BiBr is a narrow-gap material with a bandgap of 0.22 eV.

$E_g$(Bi₂Ga₄O₉) = 2.75 eV.

Bi₂YO₄Cl has a bandgap of 2.5 eV.

The conduction band of Cs₂NaBiCl₆ lies around 3.42 eV above its valence band.

The valence and conduction bands of C₈H₂₂N₂OBi₂I₈ are separated by approximately 1.91 eV.

How wide is the bandgap in BaBi₂Nb₂O₉? It's 3.3 eV.